{"formula": "IrO2 (P42/mnm, powder): Pressure at which rutile IrO2 (P42/mnm) distorts to an orthorhombic, probably CaCl2-type (Pnnm), structure on compression in helium at room temperature; it is still tetragonal at 14 GPa", "source": "experimental", "value [GPa]": 15}
{"formula": "Sn(PbO2)2 (P42/mbc): Pressure of the reversible transition of Pb2SnO4 from its low-pressure structure (Pbam distortion of P42/mbc) to the Pnam structure, bracketed between 10 and 12 GPa", "source": "experimental", "value [GPa]": 11}
{"formula": "Sb (Im-3m, 300 K): Pressure at which antimony becomes body-centred cubic (Sb-III), transforming from the incommensurate host-guest phase Sb-II, on increasing static pressure at 300 K", "source": "experimental", "value [GPa]": 28.8}
{"formula": "ZnO (Fm-3m, film): Pressure at which the wurtzite-to-rock-salt transition is complete on compression (last wurtzite X-ray peak gone) when 66% of the Zn in ZnO is replaced by Cd. Undoped ZnO transforms at about 9 GPa, so Cd lowers the pressure needed to reach the rock-salt phase", "source": "experimental", "value [GPa]": 5.1}
{"formula": "SiO2 (P3121): Pressure at which the alpha-quartz phase transforms on compression with 96% of Si replaced by Ge; it falls as Ge is added (about 20 GPa is quoted for pure quartz)", "source": "experimental", "value [GPa]": 7.5}
{"formula": "CsP(HO2)2 (P21, 124.6 K): Critical hydrostatic pressure (compression positive, not biaxial strain) above which the low-temperature order of CsH2PO4 changes from ferroelectric to antiferroelectric, seen as double hysteresis loops, at 124.6 K", "source": "experimental", "value [GPa]": 0.33}
{"formula": "V3O5 (C2/c): Pressure at which compressed V3O5 undergoes a structural phase transition out of its ambient P2/c form; the authors assume it is the same P2/c to I2/c (space group 15) transition that occurs on heating to 428 K at ambient pressure", "source": "experimental", "value [GPa]": 6.2}
{"formula": "Bi2Te3 (R-3m, 295 K): Pressure above which R-3m Bi2Te3 transforms to the monoclinic C2/m phase on compression at room temperature (last R-3m Raman spectrum at 7.4 GPa, C2/m seen at 8.4 GPa; the transition is hysteretic, so this is an upper bound on the equilibrium pressure)", "source": "experimental", "value [GPa]": 7.4}
{"formula": "Ag2Te (P21/c, powder, monoclinic P21/c to orthorhombic Cmca, 300 K): onset of P21/c to Cmca on compression", "source": "experimental", "value [GPa]": 2.2}
{"formula": "TaN (P-62m): Zero-pressure bulk modulus K0 = -V dP/dV, from a third-order Birch-Murnaghan fit of the volume's fall with pressure (with K0' = 4.7)", "source": "experimental", "value [GPa]": 288}
{"formula": "BaClF (P4/nmm, powder): Zero-pressure linear modulus along a, -a dP/da (positive: a shrinks under hydrostatic pressure), from a Murnaghan-type fit to room-temperature a(P) up to about 21 GPa", "source": "experimental", "value [GPa]": 132}
{"formula": "Sr(AlSi)2 (P-3m1, powder, 300 K): Highest pressure reached in room-temperature compression, up to which SrAl2Si2 keeps its trigonal P-3m1 structure with no transition to the tetragonal I4/mmm phase (a lower bound on the room-temperature transition pressure, not a transition)", "source": "experimental", "value [GPa]": 14}
{"formula": "MgF2 (P42/mnm): Pressure at which rutile-type MgF2 changes to the CaCl2-type (Pnnm) phase on compression, by X-ray diffraction", "source": "experimental", "value [GPa]": 9.1}
{"formula": "LaB6 (Pm-3m, 300 K): Zero-pressure bulk modulus B0 = -V dP/dV, from a third-order Birch-Murnaghan fit to the cell volume, which shrinks smoothly from ambient pressure to 39.1 GPa (B0' = 3.6)", "source": "experimental", "value [GPa]": 179}
{"formula": "ZnO (Fm-3m, powder): Zero-pressure isothermal bulk modulus of rocksalt (B1) ZnO at room temperature (Birch fit, B0' = 9.5); higher than the 136 GPa measured for wurtzite (B4) ZnO in the same study", "source": "experimental", "value [GPa]": 170}
{"formula": "Nb (Im-3m, powder): Volume compression of bcc Nb under hydrostatic pressure at room temperature, as the zero-pressure bulk modulus B0 = -V dP/dV of the measured pressure-volume curve (fitted with B0' = 3.43 and V0 = 17.98 A^3 per atom); positive means the volume shrinks as pressure rises", "source": "experimental", "value [GPa]": 168.4}
{"formula": "Rh (Fm-3m): Pressure parameter P0 (+/-0.7 GPa) of the Simon-Glatzel fit Tm = 2253 K x (1 + P/P0)^(1/5) to the melting curve of fcc Rh measured up to about 10 GPa; the melting point rises with pressure, and the fit implies about 62 K/GPa initially", "source": "experimental", "value [GPa]": 7.22}
{"formula": "V (Im-3m, bcc to rhombohedral, 300 K): bcc (Im-3m) to rhombohedral (R-3m), lower bound of onset bracket 34 to 39 GPa", "source": "experimental", "value [GPa]": 34}
{"formula": "LaB6 (Pm-3m, powder): Zero-pressure isothermal bulk modulus K0 = -V dP/dV, from the smooth decrease of cell volume under pressure at room temperature, with no phase transition up to at least 25 GPa", "source": "experimental", "value [GPa]": 164}
{"formula": "MnS2 (Pa-3, powder): Resistance of the cubic cell volume of pyrite-type MnS2 to hydrostatic compression (not uniaxial stress): zero-pressure bulk modulus B = -V dP/dV from a Birch-Murnaghan fit up to 11.7 GPa at room temperature, with B' = 5.1", "source": "experimental", "value [GPa]": 65.9}
{"formula": "BaO2 (I4/mmm, powder, tetragonal CaC2-type to orthorhombic Cmmm): I4/mmm to Cmmm, earlier experiment", "source": "experimental", "value [GPa]": 34}
{"formula": "Cu2OSeO3 (P213, powder, cubic to monoclinic, 300 K): cubic P2_13 to monoclinic P2_1, onset on compression", "source": "experimental", "value [GPa]": 7}
{"formula": "InAs (P63mc, nanostructure): Pressure at which wurtzite InAs nanowires transform to a high-pressure phase on compression (uncertainty 0.7 GPa), marked by the loss of the wurtzite Raman modes and the rise of new ones; the authors propose rock salt for the new phase but did not confirm it by diffraction", "source": "experimental", "value [GPa]": 11.6}
{"formula": "RuO2 (P42/mnm, powder): Pressure of the second-order transition of RuO2 from rutile to the orthorhombic CaCl2-type structure on compression, from powder X-ray diffraction", "source": "experimental", "value [GPa]": 11.5}
{"formula": "SmS (Fm-3m, black to golden phase): black semiconductor to golden semimetal, isostructural valence transition", "source": "experimental", "value [GPa]": 0.65}
{"formula": "MnRuP (P-62m, powder, hexagonal to orthorhombic, 300 K): onset of P-62m to Pnma transition, two phases coexist above", "source": "experimental", "value [GPa]": 11}
{"formula": "HgS (P3221, powder): Lower pressure boundary of the cinnabar to rock-salt transition, as the 0 degC intercept of a line measured at 300-623 K that falls by 0.014 GPa per degC", "source": "experimental", "value [GPa]": 15.54}
{"formula": "Sr2IrO4 (I41/acd, powder, tetragonal layered perovskite, 300 K): first-order tetragonal to monoclinic transition; phase coexistence 40-55 GPa", "source": "experimental", "value [GPa]": 50}
{"formula": "KBe2BO3F2 (R32, powder, 295 K): Hydrostatic pressure at which the lattice constant a passes through a minimum: a shrinks below it and grows above it up to about 10 GPa (negative area compressibility in the ab plane)", "source": "experimental", "value [GPa]": 3}
{"formula": "KCl (Fm-3m, B1 (NaCl-type) to B2 (CsCl-type)): B1 to B2", "source": "experimental", "value [GPa]": 2}
{"formula": "P (R-3m, powder, 295 K): Bulk modulus K0 of A7 phosphorus, extrapolated to zero pressure from its volume under hydrostatic pressures of 5 to 10.5 GPa at room temperature (fitted with K0' = 2.4 and V0 = 15.92 A^3 per atom)", "source": "experimental", "value [GPa]": 64.8}
{"formula": "MoP2 (Cmc21, powder): Bulk modulus K0 = -V dP/dV at zero pressure, from the fall of the unit-cell volume under compression from ambient pressure to 6.8 GPa (positive: the cell shrinks as pressure rises); uncertainty 20 GPa", "source": "experimental", "value [GPa]": 238}